CuSnCrS₄ is known to have a bandgap of 0.9 eV. Sn₄As₃ is a metal, with no bandgap. What is the bandgap of La₃Rh₄Sn₁₃? It has none, as it is a metal. The bandgap of Ti₆Sn₅ is 0 eV, as it is metallic. Sn₃N₄ possesses a bandgap of 1.55 eV. How wide is the bandgap in SnS0.1Se0.9? It's 0.86 eV.